Q: What Young's modulus has been measured for TiC0.91 (Fm-3m)?
A: 438 GPa.